compound & method & unit cell \\
\hline
Y3Ni10Co3B2 (P6/mmm, 1.8 K) & experiment & a = 4.961 Å, c = 10.905 Å \\
Co1.56Ni1.44V2O8 (Cmce, 20 K) & experiment & a = 5.981 Å, b = 11.436 Å, c = 8.27 Å \\
NdCoAsO (P4/nmm, powder, tetragonal ZrCuSiAs-type (1111), 5 K) & experiment & a = 3.979 Å, c = 8.298 Å \\
MnO (Fm-3m) & experiment & a = 4.446 Å, 10.99 Å³ per atom \\
TcAgO4 (I41/a, 100 K) & experiment & a = 5.303 Å, c = 11.81 Å, 13.84 Å³ per atom \\
Zn0.9636Cd0.0364S (F-43m, 298 K) & experiment & a = 5.424 Å \\
FeSe0.8S0.2 (P4/nmm) & experiment & a = 3.754 Å, c = 5.442 Å \\
C10H7F2O2 (P-1, 203 K) & experiment & 10.56 Å³ per atom \\
Co2AlO4 (Fd-3m) & experiment & a = 8.086 Å \\
Sr3Co2Cl2O5 (I4/mmm) & experiment & a = 3.914 Å, c = 24.01 Å, 15.33 Å³ per atom \\
Cs3TbF6 (Fm-3m) & experiment & a = 9.8 Å, 23.53 Å³ per atom \\
Pu (P21/m) & experiment & 20.04 Å³ per atom \\